[measured] Pt (Fm-3m): Melting temperature of platinum under a pressure of 34 ± 4.2 GPa (±140 K), up from 2041 K at ambient pressure: value = 3000 K
[measured] BaRuO3 (P63/mmc, 6-layer polytype, polycrystal): Curie temperature of the weak ferromagnetism in 6H BaRu1-xMnxO3 with 10% of the Ru replaced by Mn (x = 0.10), the highest in the weakly ferromagnetic range x = 0.05-0.40: value = 175.2 K
[measured] MnFe2Si (Fm-3m, polycrystal): Re-entrant transition temperature, below which the ferromagnet gains an antiferromagnetic (canted) component, in MnFe1.9Co0.1Si (5% of the Fe replaced by Co), down from 60 K in undoped MnFe2Si; the transition is gone with 10% of the Fe replaced: value = 14 K
[measured] BaClF (P4/nmm): Approximate temperature below which neutral interstitial hydrogen atoms (U2 centres) in BaClF are thermally stable; they were made by X-irradiating an OH-containing crystal at 78 K: value = 100 K
[measured] FeCu2SiS4 (Pmn21, powder): Curie-Weiss temperature of Cu2FeSiS4, from a fit of the paramagnetic susceptibility to C/(T - θ); negative means net antiferromagnetic exchange between Fe moments: value = -19.5 K
[measured] CuSeO3 (Pnma, polycrystal): Ferromagnetic ordering (Curie) temperature of perovskite Se1-xTexCuO3 with no Te (x = 0); with all Se replaced by Te it is instead an antiferromagnet with TN = 9 K: value = 25 K
[measured] Al2CuO4 (Fd-3m, powder): Spin-glass transition temperature (zero-frequency limit of the ac susceptibility peak) with all the Al in CuAl2O4 replaced by Ga, up from 1.82 K with none: value = 2.47 K
[measured] NbB2 (P6/mmm, polycrystal): Superconducting transition temperature (midpoint of the resistive drop) of NbB2 with 75% of the Nb replaced by Mo; pure NbB2 showed no superconductivity: value = 6.85 K
[measured] B (R-3m, powder): Superconducting transition temperature (Meissner effect) of Li-doped alpha-rhombohedral boron: the highest of the range 3.2-7 K found for nominal LixB12 with x = 1.0 to 2.5 (Li added by vapour diffusion, true content not given). Nominal Li2.5B12 conducts like a metal, whereas undoped alpha-boron is a semiconductor: value = 7 K
[measured] TiAu (Pmma, polycrystal): Antiferromagnetic Néel temperature under 26.7 GPa of quasi-hydrostatic pressure (30.7 K at 2.2 GPa in the same sample): value = 22.1 K
[measured] CrSBr (Pmmn): Neel temperature (A-type antiferromagnetic order, ferromagnetic layers coupled antiferromagnetically along c) of bulk CrSBr, the thick limit for few-layer sheets: value = 132 K
[measured] Sr2CrOsO6 (R-3, powder): Ferrimagnetic Curie temperature of Sr2CrOsO6 with negligible Cr/Os antisite disorder (below 0.1%): the antisite-free reference against which disordered samples are compared: value = 725 K
[measured] LaGaO3 (Pnma, powder): Temperature of the first-order orthorhombic (Pbnm) to rhombohedral (R-3c) transition of LaGaO3 with 15% of the Ga replaced by Al, lowered from about 430 K without Al (both with 0.25% Eu; the abstract's figure, while the paper's text gives roughly 180 K): value = 165 K
[measured] MnCo2Ge (Fm-3m, polycrystal): Ferromagnetic Curie temperature of Co2MnGe with no Fe, the reference for the (Co2-xFex)MnGe series (x = 0): value = 905 K
[measured] MnNiO3 (R-3, powder): Ferrimagnetic Curie temperature of unsubstituted ilmenite NiMnO3 (x = 0); it falls to 391 K when all of the Ni is replaced by Co (CoMnO3): value = 437 K
[measured] CuGeO3 (Pmma): Spin-Peierls (spin-singlet dimerisation) transition temperature of CuGeO3 with 1.5% of the Cu (not Ge) replaced by Zn; 14.04 K undoped: value = 12.06 K
[measured] CuGeO3 (Pmma): Néel temperature of the antiferromagnetic order induced in CuGeO3 by replacing 0.91% of the Cu (not Ge) with Zn: value = 2 K
[measured] CoS2 (Pa-3): Ferromagnetic Curie temperature of CoS2 with no Se (second-order transition), the unchanged end of the Co(S1-xSex)2 series: value = 122 K
[measured] Cr2CoO4 (Fd-3m, film, 40 nm): Approximate ferrimagnetic ordering temperature of a CoCr2O4 film under 1.1% tensile biaxial strain in the (001) plane (strain +1.1%, tensile positive); lower than the roughly 95 K of unstrained bulk: value = 80 K
[measured] Ca(FeAs)2 (I4/mmm): Temperature, on cooling, of the first-order transition from tetragonal to collapsed tetragonal (short c axis) with 2.7% of the Fe in CaFe2As2 replaced by Ru; it rises with Ru content: value = 73 K
[measured] Ba3TaFe3(SiO7)2 (P321): Curie-Weiss temperature θ of Ba3TaFe3Si2O14, from χ = C/(T − θ) in the paramagnetic state; the negative sign means the net exchange between Fe3+ spins is antiferromagnetic: value = -160 K
[measured] Fe2TeO6 (P42/mnm, powder): Néel temperature of Fe2TeO6: below about 210 K the Fe spins order antiferromagnetically (G type, moments along c, magnetic cell equal to the chemical cell): value = 210 K
[measured] Ti2CuS4 (Fd-3m): Spin-glass freezing temperature of spinel CuCrTiS4 (50% of the Ti in CuTi2S4 replaced by Cr): value = 7 K
[measured] Co2B (I4/mcm, polycrystal): Ferromagnetic Curie temperature with Mn replacing 10% of the Co (Co1.8Mn0.2B), up from 420 K in undoped Co2B: value = 449 K
[measured] Mn(AsO3)2 (P-31m): Magnetic ordering temperature of MnAs2O6, below which competing antiferromagnetic exchange gives an incommensurate spin order: value = 12 K
[measured] CeSi2 (I41/amd, film): Approximate temperature of the maximum in the magnetic (Kondo) resistivity of (001)-oriented, not (110), CeSi2 films 2 and 3 unit cells thick (c = 1.39 nm per cell); thinning lowers it from about 100 K in thick films: value = 35 K
[measured] Y2Mn2O7 (Fd-3m, powder): Curie temperature of Y2Mn2O7, below which the Mn spins align ferromagnetically (approximate, from the steepest slope of susceptibility against temperature): value = 20 K
[measured] PbS (Fm-3m): Maximum (critical) temperature of the miscibility gap in rock-salt PbS1-xTex (PbS-PbTe join): below it the solid solution separates into PbS-rich and PbTe-rich phases, above it Te replaces S in any amount: value = 1070 K
[measured] CrGaCo2 (Fm-3m): Chemical order-disorder temperature from the L21 to the B2 phase in Co2(Cr1-xFex)Ga, almost constant (within ±13 K) as Fe replaces Cr across the series x = 0 to 1: value = 1082 K
[measured] Ca(FeAs)2 (I4/mmm): Temperature, on warming, of the first-order transition out of the collapsed tetragonal (short c axis) phase with 2.3% of the Fe in CaFe2As2 replaced by Ru; the undoped crystal does not collapse at ambient pressure: value = 82 K
[measured] CsVBr3 (P63/mmc): Néel temperature from neutron scattering, below which the V spins order antiferromagnetically: antiparallel from one V plane to the next along the c-axis chains, with a 120° triangular arrangement between chains: value = 20.4 K
[measured] ZnCu (Pm-3m): Ordering temperature (approximate) of CuZn with half the Cu replaced by Au (AuCuZn2, x = 0.5): on cooling, the B2 (CsCl) phase with Cu and Au mixed on one sublattice orders to the Heusler (L2_1) structure: value = 670 K